Measured properties

## CoV2O4 (Fd-3m, powder, cubic spinel, for V, 5 K)
Measured results
ordered moment: 0.71 μB

## RbVBr3 (P63cm, for V)
Measured results
ordered moment: 1.53 μB

## Pr2Re3Si5 (P4/mnc, tetragonal U2Mn3Si5-type, for Pr, 2 K)
Measured results
ordered moment: 2.92 μB

## SrCo1.8Ni0.2As2 (I4/mmm, for Co, 2 K)
Measured results
ordered moment: 0.167 μB

## Sr2La(FeO3)3 (P-3c1, for Fe, 5 K)
Measured results
ordered moment: 3.28 μB

## Pr3Fe3Sb7 (P63/m, powder, for Fe, 7 K)
Measured results
ordered moment: 1.7 μB

## Sr2YbRuO6 (P21/c, powder, monoclinic double perovskite, for Yb, 10 K)
Measured results
ordered moment: 0.98 μB

## MnSnAu (F-43m, for Mn)
Measured results
ordered moment: 3.8 μB

## Ba2FeWO6 (I4/m, powder, for Fe, 10 K)
Measured results
ordered moment: 3.49 μB

## CoS2 (Pa-3, for Co)
Measured results
ordered moment: 0.85 μB

## Sr2Pr(FeO3)3 (C2/c, for Fe, 5 K)
Measured results
ordered moment: 3.25 μB

## CePd2Al3 (P6/mmm, polycrystal, for Ce)
Measured results
ordered moment: 0.47 μB

## Cs2FeAgCl6 (I4/mmm, powder, for Fe, 1.5 K)
Measured results
ordered moment: 3.5 μB

## Ni(SbO3)2 (P42/mnm, powder, for Ni, 1.5 K)
Measured results
ordered moment: 1.6 μB

## CoH (Fm-3m, powder, for Co)
Measured results
ordered moment: 1.3 μB

## CuCl2 (C2/m, powder, monoclinic layered, for Cu, 2 K)
Measured results
ordered moment: 0.5 μB

## KFeO2 (Pbca, for Fe)
Measured results
ordered moment: 3.91 μB

## Ho2Cr2C3 (C2/m, powder, for Ho, 1.6 K)
Measured results
ordered moment: 8.35 μB

## CeAg2Ge2 (I4/mmm, roughly, in an amplitude-modulated spin-density wave, at 1.5 K, by neutron diffraction, on a single crystal, for Ce)
Measured results
ordered moment: 1.23 μB

## K0.8Fe1.6Se2 (I4/m, iron-vacancy-ordered 122-type layered structure, for Fe)
Measured results
ordered moment: 3.3 μB

## TbP (Fm-3m, at a low temperature, by neutron diffraction, for Tb)
Measured results
ordered moment: 6.2 μB

## FeWO4 (P2/c, at 30 K, by neutron diffraction, on a powder, for Fe)
Measured results
ordered moment: 4.75 μB

## PrPt (Cmcm, polycrystal, for Pr, 4.2 K)
Measured results
ordered moment: 2.2 μB

## Ca3MnZnO6 (R-3c, at 5 K, by neutron diffraction, on a powder, for Mn)
Measured results
ordered moment: 2.36 μB